Li6PS5I (E_g = 3.91 eV) is a wide-gap material.

With a bandgap of 2.04 eV, Tl6SI4 is a semiconductor.

With a bandgap of 1.69 eV, AgIO4 is a semiconductor.

TlSn2I5 exhibits a bandgap of 2.14 eV.

E_g(Pb3.0SBr1.2I2.8) = 2.26 eV.

The bandgap in Cs3ZnI5 amounts to around 4.33 eV.

It takes 3.38 eV to lift an electron across the bandgap of Cs4PbI6.

Consider Cs3Bi2I6Br3, which has a bandgap of around 2.05 eV.

K2PtI6 has a bandgap of approximately 1.36 eV.

The conduction band of Cs2SnI0.43Cl5.57 lies 3.32 eV above its valence band.